Reported measurements

compound	value (experimental) [eV]
Ag (Fm-3m): Heat of solution of Au in solid fcc Ag in the dilute limit, per Au atom, relative to pure solid Ag and Au; negative means exothermic dissolution	-0.19
GaN (P63mc, film): Photon energy of the emission band from excitons bound to the isoelectronic hole trap formed by dilute P on the N site of GaN (an impurity emission below the band gap, not the gap itself)	2.914
SiC (P63mc, 4-layer polytype, film): depth below the conduction band edge of the (-/0) acceptor level of the carbon vacancy in 4H-SiC, Z2 trap, assigned to the pseudocubic site	0.41
BaS (Fm-3m): Photon energy of the middle of three partly resolved peaks in the optical absorption band that F centres (sulfur vacancies holding electrons) add below the band gap of BaS; a transition within the centre, not a level measured from a band edge	2.33